It takes 3.8 eV to lift an electron across the band gap of LuVO4.

LiVCuO4 is characterized by a band gap of around 2.15 eV.